[experimental] VS2 (P-3m1, powder, 5 K): highest zone-centre phonon = 390 cm⁻¹